The forbidden gap is 0 eV for La₃Pd₄Si₄, 0 eV for CeRuSiH, 0 eV for HfIrSi, 1.54 eV for Fe₂SiS₄, 0 eV for LaCo₉Si₄ and 2.3 eV for Os₂Si₃.